Cobalt triantimonide (CoSb₃) is characterized by a bandgap of 0.23 eV.

For LaCo₂P₂, the bandgap is zero.

For PtCo, the bandgap is zero.

The conduction band of Co₂Ge₃Te₃ lies around 0.77 eV above its valence band.

What is the bandgap of MnFeCoGe? It has none, as it is a metal.

CeCoSi is a metallic conductor, and has no bandgap.